Reported measurements

| formula | unit cell, measured |
|---|---|
| Rb2LiDyBr6 (I4/mmm) | a = 7.699 Å, c = 11.032 Å, 32.70 Å³ per atom |
| NbSeS (P63/mmc) | a = 3.393 Å, c = 12.336 Å |
| K2AgSb (C2221) | b = 8.29 Å |
| Ti4CrBi2 (I4/mcm) | a = 10.516 Å |